CaMo6S8 is metallic, so its band gap is 0 eV.

Cd0.5Ca0.5O possesses a band gap of about 2.83 eV.